Values from experiment

formula & method & direction of the moments \\
\hline
LiFeP2O7 (P21, by neutron scattering, on a powder) & experiment & mainly along the 4.8 Å axis \\
TbFe2Ge2 (I4/mmm, of the Tb moments, at 2 K, from the anisotropy of the magnetisation, on a single crystal, for Tb) & experiment & along c \\
SmRh2Si2 (I4/mmm, of the Sm moments, for Sm) & experiment & in the basal plane \\
UAu2Si2 (I4/mmm, at 2 K, by neutron diffraction, on a single crystal) & experiment & along c \\
CeAu2Ge2 (I4/mmm, down to 1.8 K, by magnetic susceptibility, on a single crystal) & experiment & along c \\
TbTiGe (I4/mmm, of the Tb moments, by neutron diffraction, on a powder, for Tb) & experiment & along c \\
UTeP (I4/mmm, below the Curie point, by neutron diffraction) & experiment & along c \\
DyCuAs2 (P4/nmm, at 4.2 K, by resonant x-ray scattering, on a single crystal) & experiment & in the basal plane \\